Another example is Rb3Ta2AsS11, with a forbidden gap of approximately 2.21 eV.

CdS (wurtzite) has a 2.42 eV forbidden gap.

Na2ZnGe2S6 has a wider forbidden gap (3.25 eV) than FeS (0.1 eV).

The forbidden gap of Sr2MnGe2OS6 is 3.2 eV.

Li2TeS3 possesses a forbidden gap of around 1.95 eV.